Gap
- KTaN₂: 2.5 eV
- MnTa₃S₆: 0 eV
- TaGeSi: 0 eV
- Ag₂Ta₄O₁₁: 3.9 eV
- cobalt(II) tantalate: 3.22 eV
- BTa₂: 0 eV
- Sr₂TaInO₆: 3.84 eV
- CuTaO₃: 2.23 eV
- samarium tantalate (SmTaO₄): 3.68 eV
- TlTaS₃: 0.78 eV